For MoTe2, the bandgap is about 1.0 eV. Mo5Ge3 is metallic, so its bandgap is 0 eV. LuMo6S8 is metallic, so its bandgap is 0 eV. CsLiMoO4 possesses a bandgap of 4.2 eV. NiMoO4 (C2/m) (Eg = 2.2 eV) is a semiconductor. Ga2Mo2C is a metallic conductor, and has no bandgap. MoRe has no bandgap: it is a metal. YMo6Se8 has a bandgap of 0 eV. It is a metal. Mo6Te8 has a bandgap of 0 eV. It is a metal. AgLu(MoO4)2 is a wide-gap material with a bandgap of around 3.08 eV.